The bandgap of FeGa2.634Al0.366 (0.4 eV) is narrower than that of LuFe2O4 (0.5 eV).